Take the band gap of Li2BaSnS4 to be 3.07 eV. BaCd2P2 is known to have a band gap of approximately 1.46 eV.